For Pb2GeS4, the band gap is approximately 2.29 eV.

Pb3Ca is a metal (Eg = 0 eV).

AuPb2 is a metal (Eg = 0 eV).

It takes 0.4 eV to lift an electron across the band gap of Pb0.6Ge0.4Se.

Pb3Y is metallic, so its band gap is 0 eV.

With a band gap of around 3.15 eV, Pb2Nb2Se4O15 is a wide-gap material.

PbFe0.5Nb0.5O3 is characterized by a band gap of 2.67 eV.

SrPb3 is metallic, so its band gap is 0 eV.

PbBi0.4Sb1.6Te4 has a band gap of about 0.16 eV.

The accepted value for the band gap of lead hafnate is 3.4 eV.